Experimental results

MnAlFe2 (Fm-3m) was studied experimentally, and its saturation moment per atom equals 0.4 μB. Co2MnGe (Fm-3m) was studied experimentally, and its saturation moment per atom equals 1.3 μB.